## LaBi (Fm-3m, powder): Onset pressure, on compression, of the transition of LaBi from the rock-salt (Fm-3m) structure to a primitive tetragonal P4/mmm structure (a tetragonally distorted CsCl type, not cubic CsCl); approximate
Experimental results
value: 11 GPa

## CaO (Fm-3m, powder, B1 rocksalt to B2 CsCl-type): B1-B2 transition
Experimental results
value: 57.8 GPa

## NaCl (Fm-3m, powder, B1 (rock salt) to B2 (CsCl type), 300 K): B1 to B2 transition on compression, seen as a drop in thermal conductivity
Experimental results
value: 30 GPa

## ZnF2 (P42/mnm, rutile, 300 K): rutile to CaCl2-type structure
Experimental results
value: 4.5 GPa

## HgF2 (Fm-3m, powder): Zero-pressure bulk modulus K0 = -V dP/dV of cubic fluorite HgF2, from an equation-of-state fit to its volume decrease under pressure (fitted zero-pressure cell volume 168.6 cubic angstroms; the phase lasts to about 4.7 GPa)
Experimental results
value: 94.4 GPa

## TiO2 (P21/c, powder): Pressure at which the baddeleyite-type (P21/c) phase starts to form from the alpha-PbO2-type phase on room-temperature compression, with half of the Ti in TiO2 replaced by Zr (cation-disordered ZrTiO4)
Experimental results
value: 10.7 GPa

## Fe (Im-3m, 300 K): Elastic constant C44 of iron after the change from bcc to hcp (epsilon), under 24 GPa of pressure at 300 K; the value for the hcp phase itself, not a difference
Experimental results
value: 159 GPa

## SiO2 (P3221): Elastic constant C13 of SiO2 in the alpha-cristobalite (P41212) structure instead of quartz (P3221), at room temperature; the value itself, which is negative, not a difference
Experimental results
value: -4.4 GPa

## CeSi2Pt (Cmcm): Applied pressure (hydrostatic compression, not biaxial strain) above which the antiferromagnetic transition of CePtSi2 disappears. The Neel temperature falls with pressure from 1.8 K at ambient pressure
Experimental results
value: 1.2 GPa

## Mg (P63/mmc, powder, 300 K): Pressure at which bcc Mg starts to revert to hcp Mg on decompression from 78 GPa at room temperature (±1.3 GPa); the sample is wholly hcp only below 36 GPa
Experimental results
value: 44.9 GPa

## BeTe (F-43m): Pressure at which zinc-blende BeTe transforms on compression to the NiAs (B8) structure, a reversible first-order transition (uncertainty ±5 GPa)
Experimental results
value: 35 GPa

## TlInTe2 (I4/mcm, powder): Highest hydrostatic pressure reached, up to which X-ray diffraction shows the tetragonal I4/mcm structure persisting at room temperature (a lower bound on any structural transition pressure)
Experimental results
value: 33.5 GPa

## CeMg2Cu9 (P63/mmc, hexagonal CeNi3-type): disappearance of antiferromagnetic order, earlier measurement
Experimental results
value: 2.5 GPa

## NaCl (Fm-3m, powder): Pressure at which CsCl-type NaCl begins to revert to rocksalt on rapid decompression (up to 355 GPa/s, unheated); the CsCl type is gone at 17.2 GPa, and the forward transition starts at 28.8 GPa
Experimental results
value: 20.2 GPa

## RuO2 (P42/mnm, 295 K): Critical pressure at room temperature of the second-order transition of RuO2 from rutile to the orthorhombic CaCl2-type structure under quasi-hydrostatic compression in neon, from a power-law fit to the measured octahedral tilt angle
Experimental results
value: 12.8 GPa

## Ag2Te (P21/c, powder): Pressure (compression, not biaxial strain) up to which the carrier activation energy rises, read as a widening band gap; room-temperature resistivity peaks there at 3.3 times its ambient value and then collapses
Experimental results
value: 1.8 GPa